The conduction band of Gd2S3 lies 2.55 eV above its valence band.

The energy gap of Gd2CCl2 is 0.39 eV.